RbBe₂BO₃F₂ is known to have a band gap of around 8.18 eV. For BaSrZnWO₆, the band gap is around 3.5 eV.